Lutetium(III) nitride (LuN) is a semiconductor. Its band gap is around 1.6 eV. For CdHgC₄(SN)₄, the band gap is approximately 3.27 eV. Another example is CuH₃C₄IN, with a band gap of 2.28 eV. With a band gap of about 4.68 eV, cysteine (C₃H₇NO₂S) is a wide-gap material.